The band gap of Na8Pb2(Ge2S6)2 is approximately 2.43 eV.

Another example is Cs2NaLa0.995Ce0.005Br6, with a band gap of about 5.95 eV.